How wide is the energy gap in CsAgCdS2? It's approximately 2.42 eV.

Ag5SbS4 has a 1.6 eV energy gap.

Silver antimony disulfide (AgSbS2) exhibits an energy gap of around 1.72 eV.

What is the energy gap of YbAgGe? It has none, as it is a metal.

The accepted value for the energy gap of ZnCu1.6Ag0.4SnSe4 is 0.95 eV.

How wide is the energy gap in AgSbO3 (ilmenite)? It's 2.4 eV.